The conduction band of AgIn(WO4)2 lies around 3.12 eV above its valence band. Ag2BiO3 exhibits a band gap of 1.25 eV. For AgBi2, the band gap is zero. AgGaSnSe4 exhibits a band gap of approximately 1.7 eV. AgIn0.95Sn0.05O2 is a semiconductor. Its band gap is around 2.05 eV. KAg3Se2 is known to have a band gap of around 1.0 eV.